Table 7. Forbidden gap of some solids
Material	$E_g$ (eV)
RuSi	0.26
Li2SrSiS4	3.94
Sc5Si3	0
Pt2Si2Y	0
Cu2PbSiS4	1.69
BaSi2O2N2	6.6